| Crystal | Band gap (eV) |
|---|---|
| Cs2AgBr2I | 3.53 |
| CsH3(SeO3)2 | 4.77 |
| Cs2Cr3As3 | 0 |
| caesium iodide (CsI) | 6.2 |